Table 2. Bandgap of some solids
Material	$E_g$ (eV)
Cs2AgTlBr6	0.95
Tl2Sn(AsSe3)2	1.08